For Li2Co(WO4)2, the forbidden gap is 2.96 eV. LiInTe2 has a 1.5 eV forbidden gap. Li3VO4 has a forbidden gap of around 3.87 eV. With a forbidden gap of 4.65 eV, Li2GeTeO6 is a wide-gap material.